For CsPbBr2.4Cl0.6, $E_g$ = 2.41 eV.

How wide is the band gap in Cs2Au2Br6? It's 1.6 eV.